Ti4AlN3 has no band gap: it is a metal. K2TiCu2S4's band gap is 2.04 eV. Ti0.96Cu0.04O2 has a band gap of approximately 3.06 eV. The band gap of Nb0.875Ti0.125 is 0 eV, as it is metallic. The conduction band of Y0.667Cu3Ti4O12 lies 1.8 eV above its valence band. What is the band gap of Ti3S? It has none, as it is a metal.